Silver tungsten oxide is characterized by an energy gap of 3.21 eV.

What is the energy gap of Bi₂W₂O₉? It is 3.0 eV.

Take the energy gap of CuBi(WO₄)₂ to be approximately 1.8 eV.

The energy gap is 4.0 eV in Li₄WO₅, against 3.6 eV in barium calcium tungstate (Ba₂CaWO₆).

W₂Zr has no energy gap: it is a metal.

For Cu₆GeWSe₈, the energy gap is 1.59 eV.

Tungsten trioxide and Zn0.4Mg0.6WO4 have energy gaps of 2.7 and 4.76 eV, respectively.

Magnesium wolframate has a 4.06 eV energy gap.